copper antimony disulphide
Band-gap energy: 1.5 eV

SrCdGeS₄
Band-gap energy: 2.6 eV

MgYb₂S₄
Band-gap energy: 2.5 eV

C₁₄H₈S₂
Band-gap energy: 3.25 eV

CuGaSSe
Band-gap energy: 2.08 eV

SnS0.3Se0.7
Band-gap energy: 0.91 eV